Measured properties

| composition | value [1e-2 pm per at.% Au], experimental |
|---|---|
| Au (Fm-3m): Slope of the nearest-neighbour distance (Burgers vector, a/sqrt(2)) with Au content in Pd-rich fcc Au-Pd alloys, 0 to 50 at.% Au; positive means the lattice expands as Au replaces Pd, and so shrinks as Pd replaces Au | 13.32 |